Measured properties

## Co3S4 (Fd-3m, 298 K)
Experimental results
formation enthalpy: -360 kJ/mol

## Ni2TiIn (Fm-3m, 298 K)
Experimental results
formation enthalpy: -114 kJ/mol